The valence and conduction bands of cesium cadmium bromide (CsCdBr3) are separated by 4.1 eV.

With a band gap of 5.58 eV, BaBrI is an insulator.

The band gap is 4.12 eV in KPb2Br5, against 1.9 eV in Cs2SnGeBr6.